Measured properties

compound, source, value [10^-2 eV/atom]
"FeNi3 (Pm-3m): Energy of the atomic order-disorder transition (disordered fcc minus L1_2; positive means the ordered phase is lower) of Ni3Fe with half of the Fe replaced by Mn, Ni3Fe0.5Mn0.5; the same table gives 3.3 x 10^-2 eV/atom for Mn-free Ni3Fe (75% Ni), from a different study", lab-measured, 5.1